Nb3Tl has a band gap of 0 eV. It is a metal.

Niobium(V) chloride (NbCl5)'s band gap is about 2.7 eV.

CuNb3O8 is a semiconductor with a band gap of about 1.3 eV.

Niobium disilicide (NbSi2) is metallic, so its band gap is 0 eV.